KBr
Bandgap: 7.4 eV

RbPb2Br4I
Bandgap: 2.94 eV

V2AsC
Bandgap: 0 eV

Y2C2Br2
Bandgap: 0 eV

CFe2Si2Y2
Bandgap: 0 eV

C5H6IN3O2
Bandgap: 2.53 eV

C26H16
Bandgap: 1.4 eV

LuNi2B2C
Bandgap: 0 eV

RbC8
Bandgap: 0 eV

Nb6C5
Bandgap: 0 eV